What is the bandgap of BaAl2O4? It is around 5.8 eV. AlRu is a metal ($E_g$ = 0 eV). Al2Pt is metallic, so its bandgap is 0 eV. It takes approximately 2.42 eV to lift an electron across the bandgap of AgAlP2Se6. For CeAl3, the bandgap is zero. Consider AlF3, which has a bandgap of 11.0 eV. What is the bandgap of NbNi2Al? It has none, as it is a metal. Cu9Al4 is metallic, so its bandgap is 0 eV. NiAl3 is a metal ($E_g$ = 0 eV). The bandgap of CuAlBr3Cl is 4.39 eV.